The conduction band of Rh2S3 lies 0.8 eV above its valence band.

ScTlS2 has a 1.51 eV energy gap.

The conduction band of Na2SrSnS4 lies 3.12 eV above its valence band.

The energy gap in Cu2FeSnS4 amounts to 1.5 eV.